RbHfCuS3 has a forbidden gap of 1.7 eV. Rb2SnCl6 has a forbidden gap of approximately 4.42 eV.